The energy gap is 1.3 eV for CeYbS₃, 3.08 eV for PbGa₄S₇, 1.2 eV for RhAsS, 1.98 eV for Ag₂GeS₃, 1.09 eV for EuZrS₃ and 2.0 eV for Sm₂Ti₂S₂O₅.